The band-gap energy is 0 eV for ytterbium trialuminide (YbAl3), 1.9 eV for NaYbSe2, 0 eV for YbNi4As2, 0 eV for ytterbium arsenide (YbAs), 1.0 eV for ytterbium monosulfide, 2.6 eV for YbV2BiO8, 0 eV for YbOs4Sb12, 0.3 eV for ytterbium hexaboride (YbB6), 0 eV for GePdYb and 3.7 eV for ZnLu2S4.